- TaTe2 (C2/m, powder): Limit of Se substitution for Te in monoclinic (distorted 1T) TaTe2: the lowest Te content x at which TaSe2-xTex powder sintered at 1000 °C keeps that structure as a single phase (x = 1.8 is 10% of the Te replaced by Se). With more Se a mixture of phases forms, until the trigonal 1T phase at x = 1.3: value (experimental) 1.8 x in TaSe2-xTex